The accepted value for the band gap of Tl3TaS4 is 2.6 eV.

What is the band gap of PbTaSe2? It has none, as it is a metal.

SnTa3 is a metallic conductor, and has no band gap.

Tantalum monophosphide (TaP) has a band gap of 0 eV. It is a metal.

Take the band gap of LiNb0.11Ta0.89O3 to be approximately 4.01 eV.

Bismuth orthotantalate (BiTaO4) is a semiconductor whose band gap is about 2.7 eV.